The band-gap energy is 5.0 eV for dysprosium sesquioxide (Dy₂O₃), 3.84 eV for CsDyZnS₃, 5.72 eV for dysprosium oxide chloride (DyOCl) and 5.41 eV for DyOBr.